Gap
- KSnAsS5: 2.11 eV
- Nb2AsC: 0 eV
- AsP: 0.23 eV
- AsSBr: 2.5 eV
- Cu3AsS4: 1.24 eV
- CuPbAsS3: 1.33 eV